Reported measurements

C3H6O3N10 (P1, 296 K) | experimental | unit cell 9.53 Å³ per atom
NiSb (P63/mmc) | experimental | unit cell a = 3.935 Å, c = 5.136 Å, 17.22 Å³ per atom
CoRu3Si4 (P213) | experimental | unit cell a = 4.653 Å
Nb3Ga (Pm-3n) | experimental | unit cell a = 5.163 Å